| Crystal | E_g (eV) |
|---|---|
| Cu2HgGeS4 | 1.6 |
| Cd0.245Hg0.755Te | 0.14 |
| Cs2HgSe2 | 2.9 |
| HgI2 (tetragonal) | 2.13 |
| Hg3Mg5 | 0 |
| HgI | 2.37 |
| HgEuGeSe4 | 1.97 |
| Hg3Te2Br2 | 2.7 |
| BaHg | 0 |
| CaHg3 | 0 |